What is the band gap of ThNF? It is 3.0 eV. What is the band gap of Sr2ScO3F? It is approximately 5.38 eV. GdSF is known to have a band gap of approximately 2.53 eV. NaF is an insulator with a band gap of approximately 11.5 eV.